EuSn3 (Pm-3m, by magnetic susceptibility, on a single crystal, at low temperature) by measurement -> magnetic order antiferromagnetic
YbBi2IO4 (P4/mmm, at low temperature) by measurement -> magnetic order antiferromagnetic
PrB4 (P4/mbm) by measurement -> magnetic order ferromagnetic
Cr2O3 (R-3c, with k = (0, 0, 0)) by measurement -> magnetic order antiferromagnetic
CrLaO6Te (P-31c) by measurement -> magnetic order antiferromagnetic
Fe2Ge2U (I4/mmm) by measurement -> magnetic order none
DyGa2 (P6/mmm, by neutron diffraction, on a polycrystal, at low temperature) by measurement -> magnetic order antiferromagnetic
U2Ga8Ru (P4/mmm, down to 1.9 K, by magnetic susceptibility, on a single crystal) by measurement -> magnetic order none
MnO2 (P42/mnm, in a screw-type helix, at low temperature) by measurement -> magnetic order antiferromagnetic
HoB12 (Fm-3m, in an incommensurate, amplitude-modulated pattern, by neutron diffraction, on a powder, at low temperature) by measurement -> magnetic order antiferromagnetic
DyNi2Si2 (I4/mmm, of the Dy moments, by neutron diffraction, at low temperature, for Dy) by measurement -> magnetic order antiferromagnetic
PrPd2Si2 (I4/mmm, at 2 K, by magnetisation and heat capacity, on a polycrystal) by measurement -> magnetic order antiferromagnetic